Take the band gap of Cd₂GaAgS₄ to be 2.28 eV. Cd0.877Zn0.123Te (Eg = 1.58 eV) is a semiconductor.